Values from experiment

Fe2SiO4 (Pnma, 295 K) | experimental | longitudinal speed of sound 6.784 km/s
ZrCoBi (F-43m, polycrystal, 295 K) | experimental | longitudinal speed of sound 4.613 km/s
Mg3Sb2 (P-3m1) | experimental | longitudinal speed of sound 3.79 km/s
AlHO2 (Pmn21, 295 K) | experimental | longitudinal speed of sound 10.04 km/s